The band gap in tantalum trisulphide amounts to approximately 0.14 eV. The accepted value for the band gap of KTaO3 (perovskite) is approximately 3.57 eV. (TaSe4)2I is characterized by a band gap of about 0.26 eV. Ta3Pd3Te14 is a metallic conductor, and has no band gap. For tantala (Ta2O5), Eg = 4.0 eV. KTa0.5Nb0.5O3 is a wide-gap material with a band gap of approximately 3.6 eV. Ta2AlC is a metallic conductor, and has no band gap. Barium metatantalate (BaTa2O6) exhibits a band gap of 4.1 eV. Consider Ag2Ta4O11, which has a band gap of around 3.9 eV. TaGe1.5Si0.5 has no band gap: it is a metal.